SiAs
Band gap: 1.45 eV

Ca₅As₂(NH)₂
Band gap: 2.01 eV

UAs
Band gap: 0 eV

As0.41P0.59
Band gap: 0.19 eV

LaRh₂As₂
Band gap: 0 eV

SrRu₂As₂
Band gap: 0 eV